Na3PS4's band gap is 4.05 eV.

NaZrCuS3 is a semiconductor. Its band gap is approximately 1.4 eV.

The valence and conduction bands of NaInO2 are separated by 3.9 eV.

Cs2NaY0.997Ce0.003Br6 is an insulator whose band gap is 6.16 eV.